| Material | Bandgap (eV) |
|---|---|
| lead hafnate | 3.4 |
| cadmium metastannate (CdSnO3) | 3.0 |